By experiment, one obtains for CoSi0.97Ge0.03 (P213, subtracted, 295 K) a thermal conductivity of 7.3 W/(m K). By experiment, one obtains for NaZnSb (P4/nmm, polycrystal, 100% dense, subtracted, 295 K) a thermal conductivity of 1.5 W/(m K). Measurements on NaF (Fm-3m, 295 K) yield a thermal conductivity of 18.7 W/(m K). Measurements on BaTiS3 (P63/mmc, along c, 295 K) yield a thermal conductivity of 1.69 W/(m K). Measurements on LiCdSb (F-43m, polycrystal, subtracted, 303 K) yield a thermal conductivity of 3.2 W/(m K). Measurements on TiO2 (I41/amd, film, 345 nm, along c, 295 K) yield a thermal conductivity of 4.3 W/(m K). By experiment, one obtains for Sr3GaSb3 (P21/c, polycrystal, subtracted, 308 K) a thermal conductivity of 1.1 W/(m K). By experiment, one obtains for Cd(InTe2)2 (I-4, 300 K) a thermal conductivity of 1.2 W/(m K). Measurements on ErNiSb (F-43m, polycrystal, subtracted, 295 K) yield a thermal conductivity of 4 W/(m K). By experiment, one obtains for MgScAlO4 (R-3m, 295 K) a thermal conductivity of 4.2 W/(m K). By experiment, one obtains for ZrTe5 (Cmcm, give or take 1, along a, at room temperature, by time-domain thermoreflectance, on a single crystal) a thermal conductivity of 4 W/(m K). By experiment, one obtains for GeBi4Te7 (P-3m1, in the basal plane, subtracted, 295 K) a thermal conductivity of 0.66 W/(m K). By experiment, one obtains for Pb0.7Sn0.3Se0.7Te0.3 (Fm-3m, subtracted, 295 K) a thermal conductivity of 0.55 W/(m K). Measurements on CaH4SO6 (C2/c, 295 K) yield a thermal conductivity of 1.3 W/(m K). Measurements on RuGa3 (P42/mnm, subtracted, 300 K) yield a thermal conductivity of 7 W/(m K). By experiment, one obtains for BaTiO3 (P4mm, along c, 295 K) a thermal conductivity of 2.7 W/(m K). Measurements on CuP2 (P21/c, along a, subtracted, 300 K) yield a thermal conductivity of 3.57 W/(m K). Measurements on CoAs3 (Im-3, polycrystal, 99.6% dense, 295 K) yield a thermal conductivity of 12.5 W/(m K). Measurements on Te (P3221, along c, 300 K) yield a thermal conductivity of 3.37 W/(m K). By experiment, one obtains for ScAuSn (F-43m, polycrystal, subtracted, 295 K) a thermal conductivity of 11 W/(m K). Measurements on SnPbS2 (Pnma, in the basal plane, 295 K) yield a thermal conductivity of 1.16 W/(m K). By experiment, one obtains for LiAlO2 (P41212, 300 K) a thermal conductivity of 13.5 W/(m K). By experiment, one obtains for CeFe4Sb12 (Im-3, subtracted, 300 K) a thermal conductivity of 1.9 W/(m K). By experiment, one obtains for BiTeBr (P3m1, subtracted, 295 K) a thermal conductivity of 1.3 W/(m K). By experiment, one obtains for Ba3GeO (Pnma, polycrystal, 80.4% dense, subtracted, 300 K) a thermal conductivity of 0.77 W/(m K). Measurements on Mg3Bi2 (P-3m1, in the basal plane, subtracted, 300 K) yield a thermal conductivity of 2.36 W/(m K). By experiment, one obtains for LiGaS2 (Pna21, along c, 296.6 K) a thermal conductivity of 10.06 W/(m K). By experiment, one obtains for In0.17Ga0.83N (P63mc, film, 268 nm, 295 K) a thermal conductivity of 8.5 W/(m K). By experiment, one obtains for BaSi2 (Pnma, polycrystal, 295 K) a thermal conductivity of 1.6 W/(m K). By experiment, one obtains for HoTaO4 (C2/c, corrected for a porosity of 5.5%, at 25 °C, by laser flash, on a polycrystal) a thermal conductivity of 3.7 W/(m K). By experiment, one obtains for HfNiSn (F-43m, 300 K) a thermal conductivity of 6.7 W/(m K). By experiment, one obtains for Sr2ZnSb2 (P63/mmc, polycrystal, subtracted, 280 K) a thermal conductivity of 0.63 W/(m K).